Values from experiment

ZnS (P63mc, powder): Increase of the lattice constant c of wurtzite ZnS for each mol% of Zn replaced by Fe, linear from 0 to 34 mol% FeS (positive means expansion) | experimental | value 0.000886 A per mol% FeS